Measured properties

Nd3Ga5O12 (Ia-3d) by measurement -> Vickers hardness 12.7 GPa
Nb4AlC3 (P63/mmc, polycrystal, load 200 N) by measurement -> Vickers hardness 2.6 GPa
Cu (Fm-3m, polycrystal, load 9.81 N) by measurement -> Vickers hardness 0.441 GPa
Cr2AlC (P63/mmc, (10-10) face, load 0.49 N) by measurement -> Vickers hardness 6.6 GPa
AgHgAsS3 (Cc, load 0.245 N) by measurement -> Vickers hardness 1.13 GPa
SnO2 (P42/mnm, load 0.98 N) by measurement -> Vickers hardness 12.8 GPa
Pd0.966Pt2.034 (Fm-3m, load 9.807 N) by measurement -> Vickers hardness 0.775 GPa
Co1.75Cr0.25FeGe (Fm-3m, load 1.96 N, 295 K) by measurement -> Vickers hardness 6 GPa
HfN (Fm-3m) by measurement -> Vickers hardness 19.5 GPa
SnO2 (P42/mnm) by measurement -> Vickers hardness 13.5 GPa
Ta2AlC (P63/mmc, polycrystal) by measurement -> Vickers hardness 4.4 GPa
TiAu4 (I4/m, polycrystal, load 2.94 N) by measurement -> Vickers hardness 2.83 GPa
EuGdCuS3 (Pnma, polycrystal, load 0.196 N) by measurement -> Vickers hardness 2 GPa
NiSb (P63/mmc, load 0.98 N) by measurement -> Vickers hardness 5.1 GPa
HfV2 (Fd-3m, polycrystal) by measurement -> Vickers hardness 4.3 GPa
SiO2 (P3121) by measurement -> Vickers hardness 11 GPa
MnS (Fm-3m, load 0.98 N) by measurement -> Vickers hardness 1.58 GPa
AlSb (F-43m) by measurement -> Vickers hardness 3.4 GPa
Ta0.9W0.1C (Fm-3m) by measurement -> Vickers hardness 15.2 GPa
TiSi2 (Fddd) by measurement -> Vickers hardness 8.5 GPa
VC (Fm-3m) by measurement -> Vickers hardness 27.2 GPa
Pt0.862V0.138 (Fm-3m, load 9.81 N) by measurement -> Vickers hardness 1.82 GPa
CrB4 (Pnnm) by measurement -> Vickers hardness 28.6 GPa
Mn2.66Rh5B2 (P4/mbm) by measurement -> Vickers hardness 5.79 GPa
Lu3.28Sc0.77Al11.95 (Pm-3m, load 1.96 N) by measurement -> Vickers hardness 2.17 GPa
GdTaO4 (C2/c) by measurement -> Vickers hardness 5.98 GPa
SiO2 (C2/c, polycrystal, load 4.9 N) by measurement -> Vickers hardness 10.9 GPa
TiO2 (P42/mnm, load 0.98 N) by measurement -> Vickers hardness 8.49 GPa
BaWO4 (I41/a, (100) face, load 0.49 N) by measurement -> Vickers hardness 1.814 GPa
Tl5Te3 (I4/mcm, polycrystal, load 0.196 N) by measurement -> Vickers hardness 1.13 GPa
Ta0.382Mo0.618 (Im-3m, load 9.81 N, 300 K) by measurement -> Vickers hardness 4.19 GPa
NbC0.93 (Fm-3m, 97.8% dense, load 98 N) by measurement -> Vickers hardness 15.5 GPa